Experimental results

TiCo2 (Fd-3m): Solubility limit of Mo in cubic (C15) TiCo2 at 950 °C: the greatest Mo content, as a percentage of all atoms, that the cubic Laves phase takes into solid solution by measurement -> value 4.7 at.% Mo